| Material | Band gap (eV) |
|---|---|
| tin(II) iodide (SnI2) | 2.4 |
| InI3 (P21/c) | 2.71 |
| C5H6IN3O2 | 2.53 |
| potassium iodide | 6.2 |
| Cd2P3I | 1.74 |
| Cu7GeSe5I | 1.37 |
| Cs3Bi2I6Br3 | 2.05 |
| bismuth telluroiodide | 0.38 |
| vanadium triiodide | 0.7 |
| Rb2Au2I6 | 1.11 |